Bi2Te3
Band gap: 0.15 eV

Bi2Te1.6S1.4
Band gap: 0.2 eV